The band gap is 0.52 eV for Eu(CdSb)2 and 0.5 eV for Eu3InP3.